Bandgap
- Cd2P2Se6: 2.28 eV
- YPO4: 8.1 eV
- KAg2PS4: 2.92 eV
- KEuPSe4: 1.88 eV
- Cs2FeP2Se6: 2.02 eV
- GaAs0.4P0.6: 2.1 eV